Consider BaZr0.5Sn0.5O3, which has a band gap of 4.2 eV. The band gap of Ba2Hf0.96Zr1.04S6 is about 1.92 eV.